Experimental results

- LiCrTe2 (P-3m1, for Cr, 1.8 K): ordered moment (measured) 3.09 μB
- BaFe2S3 (Cmcm, orthorhombic Cmcm spin ladder, for Fe): ordered moment (measured) 1.29 μB